| Crystal | Band gap (eV) |
|---|---|
| Cs2SnI5.28Br0.72 | 1.29 |
| CsCu5Se3 | 1.4 |
| Cs2HgSn3S8 | 2.72 |
| cesium lithium yttrium chloride | 7.5 |
| CsCuZrS3 | 1.42 |
| K2CsSb | 1.0 |